The band-gap energy is 2.16 eV for Zn0.1Cd0.9Te0.1S0.9, 0 eV for MgZn, 2.4 eV for MgZn3Te4 and 1.7 eV for Cu2ZnSn0.5Si0.5S4.